| Crystal | Eg (eV) |
|---|---|
| K2CsSb | 1.0 |
| CsNdTa2O7 | 4.4 |
| Cs5P5Se12 | 2.17 |
| tetracesium lead hexabromide | 3.9 |
| CsInSn2Se6 | 1.78 |
| caesium titanium bromide (Cs2TiBr6) | 1.8 |
| C8Cs | 0 |
| CsCdTmTe3 | 2.01 |
| cesium nonachlorodibismuthate (Cs3Bi2Cl9) | 3.28 |
| Cs2SnCl2.57Br3.43 | 3.51 |